Measured properties

Q: What unit cell has been measured for GaAs (F-43m, cubic zinc blende)?
A: a = 5.65 Å.

Task: give the experimental result for Al2Au (Fm-3m).
Answer: unit cell a = 6 Å, 18.0 Å³ per atom

Task: give the experimental result for CaFe1.42Co0.58Ge2 (I4/mmm).
Answer: unit cell a = 4 Å, c = 10.57 Å

Q: What unit cell has been measured for Ta0.2Hf0.8 (P63/mmc)?
A: a = 3.18 Å, c = 5.01 Å.